| compound | unit cell, experimental |
|---|---|
| Ti0.794Al1.168W0.038 (P4/mmm, 295 K) | c = 4.07 Å |
| PbS2O3 (Pbca, 293 K) | a = 6.92 Å, b = 16.12 Å, c = 7.18 Å, 16.7 Å³ per atom |
| H6C6NF (Pca21, 220 K) | a = 10.76 Å, b = 5.42 Å, c = 9.05 Å, 9.4 Å³ per atom |
| Li2U4W4O25 (C2/c) | 13.9 Å³ per atom |
| Lu2Ir2O7 (Fd-3m, powder, pyrochlore, 295 K) | a = 10.1 Å |
| Ba3Ta2Zn0.75Cd0.25O9 (P-3m1) | a = 5.8 Å, c = 7.11 Å |
| TiC0.5N0.5 (Fm-3m) | a = 4.28 Å |
| Bi2NdO4Cu2Se2 (I4/mmm, powder, 295 K) | a = 3.92 Å, c = 24.52 Å |
| C14H18CoN2O5 (P1, 296 K) | 10.1 Å³ per atom |
| GdBO3 (C2/c, 293 K) | 11.3 Å³ per atom |
| HfSi (Pnma) | a = 6.89 Å, b = 3.77 Å, c = 5.22 Å, 17.0 Å³ per atom |
| FeReP (Pnma) | a = 5.51 Å, b = 3.69 Å, c = 6.71 Å |